For Ti75Nb25, the band gap is zero.

Fe2TiO5 (Eg = 2.2 eV) is a semiconductor.

For PRuTi, the band gap is zero.

Ti0.993V0.007O2 has a 3.18 eV band gap.

Ti has no band gap: it is a metal.

The band gap of Ti4Ir2O is 0 eV, as it is metallic.

The conduction band of KTiNbO5 lies 3.6 eV above its valence band.

The conduction band of Cs2TiBr2I4 lies 1.04 eV above its valence band.

The band gap of CoTiO3 (2.25 eV) is narrower than that of Li2Nd2Ti3O10 (3.65 eV).